Bi2K is a metallic conductor, and has no band gap. KFeS2 is known to have a band gap of 0.35 eV. KH3(SeO3)2 is known to have a band gap of 4.88 eV. KZn2BO3Cl2 is an insulator with a band gap of approximately 6.39 eV.